Values from experiment

Q: What electron–phonon coupling constant has been measured for Be2W (P63/mmc, polycrystal, McMillan)?
A: 0.44.

Task: give the experimental result for In (I4/mmm, tunnelling).
Answer: electron–phonon coupling constant 0.805

Q: What electron–phonon coupling constant has been measured for LaPtSi (I41md, polycrystal, McMillan)?
A: 0.54.

Q: What electron–phonon coupling constant has been measured for Re2Zr (P63/mmc, ceramic, hexagonal MgZn2-type C14 Laves phase, McMillan)?
A: 0.7.

Task: give the experimental result for NbIr2B2 (Cc, polycrystal, McMillan).
Answer: electron–phonon coupling constant 0.74